SrCsFe4As4 is metallic, so its band gap is 0 eV.

SrOs4As12 has no band gap: it is a metal.

For SrPdGe3, the band gap is zero.

Consider Sr2ScO3CuSe, which has a band gap of 2.95 eV.